CuGaSSe is characterized by a band gap of about 2.08 eV.

The valence and conduction bands of neodymium(III) selenide are separated by 1.6 eV.

Thallium indium diselenide (TlInSe₂) (E_g = 1.21 eV) is a semiconductor.

It takes 2.1 eV to lift an electron across the band gap of Tl₂SiSe₃.

The band gap in Al0.28In1.72Se3 amounts to around 2.0 eV.

Bi2Te2.1Se0.9 exhibits a band gap of 0.33 eV.